The band gap of C₅H₆ClN₃O₂ (2.87 eV) is narrower than that of Cs₃Sb₂Cl₉ (3.0 eV).

CuCl is characterized by a band gap of 3.4 eV.

With a band gap of around 2.04 eV, Ca₂CuO₂Cl₂ is a semiconductor.

KPb₂Cl₅ (E_g = 4.79 eV) is a wide-gap material.

The conduction band of CsEuCl₃ lies 2.91 eV above its valence band.

What is the band gap of Ba₄Ge₃S₉Cl₂? It is about 2.91 eV.

Rb₂SnCl₆ has a wider band gap (4.42 eV) than Cs3Sb0.48Bi1.52Cl9 (2.88 eV).

With a band gap of 3.04 eV, Cs₂PbI₂Cl₂ is a wide-gap material.